Measured properties

By experiment, one obtains for Co3O4 (Fd-3m, powder, cubic spinel) a highest zone-centre phonon of 688 cm⁻¹. Measurements on Sr2Fe0.97Te0.89O6 (C2/m, 295 K) yield a highest zone-centre phonon of 745 cm⁻¹. By experiment, one obtains for LiNH2 (I-4, powder) a highest zone-centre phonon of 3310 cm⁻¹. By experiment, one obtains for Cd(IO3)2 (P212121, powder, 35 K) a highest zone-centre phonon of 813 cm⁻¹. Measurements on BaMnO3 (P63mc, 295 K) yield a highest zone-centre phonon of 660 cm⁻¹. By experiment, one obtains for In0.52Ga0.48As (F-43m, 295 K) a highest zone-centre phonon of 254 cm⁻¹. Measurements on MnPS3 (C2/m, monoclinic layered, 10 K) yield a highest zone-centre phonon of 584 cm⁻¹. Measurements on PbTe (Fm-3m, rock salt, 5 K) yield a highest zone-centre phonon of 18 cm⁻¹. Measurements on CaCO3 (R-3c, powder, calcite) yield a highest zone-centre phonon of 1440 cm⁻¹. By experiment, one obtains for Zn0.67Be0.33Se (F-43m) a highest zone-centre phonon of 470 cm⁻¹. By experiment, one obtains for Ag3VO4 (C2/c, film) a highest zone-centre phonon of 830 cm⁻¹. Measurements on S (R-3, 183 K) yield a highest zone-centre phonon of 471 cm⁻¹. Measurements on Zr0.992Hf0.008SiO4 (I41/amd) yield a highest zone-centre phonon of 1010 cm⁻¹. Measurements on CuGaO2 (R-3m, rhombohedral delafossite) yield a highest zone-centre phonon of 729 cm⁻¹. Measurements on KNaWO2F4 (P4/nmm) yield a highest zone-centre phonon of 991 cm⁻¹. By experiment, one obtains for Co2CuO4 (Fd-3m) a highest zone-centre phonon of 681 cm⁻¹. By experiment, one obtains for La2Li0.5Cu0.5O4 (I4/mmm) a highest zone-centre phonon of 710 cm⁻¹. Measurements on HgSe (F-43m) yield a highest zone-centre phonon of 132 cm⁻¹. Measurements on KF (Fm-3m) yield a highest zone-centre phonon of 186 cm⁻¹. Measurements on K2O2 (Cmce, powder) yield a highest zone-centre phonon of 762 cm⁻¹. By experiment, one obtains for K2ReH9 (P-62m, powder) a highest zone-centre phonon of 1990 cm⁻¹. Measurements on ZnGa2Se4 (I-42m) yield a highest zone-centre phonon of 260 cm⁻¹. Measurements on Ca0.96Mn0.04WO4 (I41/a, nanostructure) yield a highest zone-centre phonon of 905 cm⁻¹. By experiment, one obtains for Si0.92Ge0.08 (Fd-3m) a highest zone-centre phonon of 517 cm⁻¹. By experiment, one obtains for K2TeS3 (P21/c) a highest zone-centre phonon of 371 cm⁻¹. By experiment, one obtains for La(IO3)3 (Cc, powder, alpha, monoclinic) a highest zone-centre phonon of 828 cm⁻¹. Measurements on Na5Er(WO4)4 (I41/a, powder) yield a highest zone-centre phonon of 935 cm⁻¹. Measurements on RbO2 (I4/mmm) yield a highest zone-centre phonon of 1140 cm⁻¹. Measurements on C10H10Fe (P21/c, powder, 295 K) yield a highest zone-centre phonon of 3100 cm⁻¹. Measurements on Ni2SiO4 (Fd-3m) yield a highest zone-centre phonon of 848 cm⁻¹. Measurements on YInO3 (P63cm, powder, 295 K) yield a highest zone-centre phonon of 611 cm⁻¹. Measurements on CdCr2O4 (Fd-3m, cubic spinel, 290 K) yield a highest zone-centre phonon of 647 cm⁻¹.